Another example is Li₂CdGeS₄, with a band gap of approximately 3.15 eV.

Take the band gap of ZnAl₂S₄ to be approximately 3.42 eV.

The band gap of Ag₂PbGeS₄ (1.68 eV) is narrower than that of Hg₃AsS₄Cl (2.41 eV).

Take the band gap of Zn0.1Cd0.9Te0.1S0.9 to be about 2.16 eV.

LaBS₃ is a wide-gap material whose band gap is 3.18 eV.